Measurements on LiIO3 (P63, at 1060 nm, along c) yield a refractive index of 1.719.
Measurements on KAlSi3O8 (P-1, at 589 nm, least principal value) yield a refractive index of 1.514.
Measurements on CuCr0.97Mg0.03O2 (R-3m, film, 300 nm, at 1100 nm) yield a refractive index of 2.3.
Measurements on AlPO4 (P3121, at 2000 nm, along c) yield a refractive index of 1.5116.
By experiment, one obtains for K2SeO4 (Pnma, at 589 nm, greatest principal value) a refractive index of 1.545.
Measurements on K3CrO8 (I-42m, powder, at 589 nm, along c) yield a refractive index of 1.73.
By experiment, one obtains for Ca3Al2O12H12 (Ia-3d, powder, at 589 nm) a refractive index of 1.605.
Measurements on LiF (Fm-3m, at 589 nm) yield a refractive index of 1.3915.
Measurements on MgWO4 (P2/c, at 633 nm, middle principal value) yield a refractive index of 2.0478.
By experiment, one obtains for GeO2 (P3121, at 589 nm, along c) a refractive index of 1.735.
By experiment, one obtains for K2ZnS2O14H12 (P21/c, powder, at 589 nm, least principal value) a refractive index of 1.478.
Measurements on HCN (Imm2, film, at 670 nm, 120 K) yield a refractive index of 1.39.
By experiment, one obtains for HBO2 (P-43n, at 589 nm) a refractive index of 1.618.
By experiment, one obtains for KH2PO4 (I-42d, at 1045 nm, in the basal plane) a refractive index of 1.4944.
Measurements on BHO2 (P21/c, at 589 nm, least principal value) yield a refractive index of 1.434.
Measurements on GaP (F-43m, at 2000 nm) yield a refractive index of 3.0379.
By experiment, one obtains for Cs2CrO4 (Pnma, powder, at 589 nm, middle principal value) a refractive index of 1.753.
Measurements on Ag3SbS3 (R3c, at 671 nm, in the basal plane) yield a refractive index of 3.08.
Measurements on Sb2O3 (Pccn, along b) yield a refractive index of 2.35.
Measurements on MnS (Fm-3m, at 671 nm) yield a refractive index of 2.73.
Measurements on Al2SiO5 (Pnnm, at 589 nm, greatest principal value) yield a refractive index of 1.643.
By experiment, one obtains for Ca2MgSi2O7 (P-421m, at 589 nm, along c) a refractive index of 1.64.
Measurements on CaWO4 (I41/a, powder, at 589 nm, along c) yield a refractive index of 1.935.
Measurements on CsI (Pm-3m, at 589.3 nm) yield a refractive index of 1.7876.